The conduction band of lithium indate (LiInO2) lies around 4.0 eV above its valence band.

Take the energy gap of lithium indium disulfide (LiInS2) to be 3.57 eV.